It takes approximately 2.8 eV to lift an electron across the band gap of Ba3Sc1.5In0.5O5Cu2S2.

Another example is cupric tungstate, with a band gap of around 2.3 eV.

The band gap in Cu0.88Ga0.815Ge0.17S2 amounts to about 2.15 eV.

For Ti2CuS4, the band gap is zero.

LiVCuO4 is known to have a band gap of approximately 2.15 eV.

Cu2SrGeS4 is a semiconductor with a band gap of approximately 2.8 eV.